Some typical values of the band gap are 0 eV for U₂SnRh₂, 0 eV for UIr₂, 0 eV for UGa₃, 0 eV for UPt₂, 0 eV for UPb₃, 0 eV for UCo₂Ge₂, 0 eV for UNiGa, 0 eV for UIrSi₃, 3.75 eV for strontium orthovanadate and 1.7 eV for YVO₃.